Another example is AgYSiS4, with a bandgap of 3.18 eV. BaHf0.54Zr0.46S3 (Eg = 1.94 eV) is a semiconductor. Eg(Cu3ScS3) = 1.86 eV. Tl2SnS3 exhibits a bandgap of around 1.44 eV. CeYbS3 is known to have a bandgap of 1.3 eV. The bandgap in CdTm2S4 amounts to 2.4 eV.